Cu₃PS₃Se is a semiconductor whose bandgap is about 2.06 eV.

KFeS₂ has a 0.35 eV bandgap.

The accepted value for the bandgap of Li₄SnS₄ is approximately 3.54 eV.

Another example is BaAl₂S₄, with a bandgap of about 4.1 eV.

For Li₂BaSnS₄, $E_g$ = 3.07 eV.

ZnIn₂S₄ (hexagonal) possesses a bandgap of around 2.29 eV.

Another example is BiSCl, with a bandgap of 1.89 eV.

ZnLu₂S₄ is characterized by a bandgap of about 3.7 eV.

The bandgap of Ag₂GeS₃ (1.98 eV) is narrower than that of PrSF (2.6 eV).